SbAsO5 (P212121) by measurement -> unit cell a = 4.904 Å, b = 8.752 Å, c = 9.161 Å, 14.04 Å³ per atom
CsSnBrCl2 (Pm-3m) by measurement -> unit cell a = 5.664 Å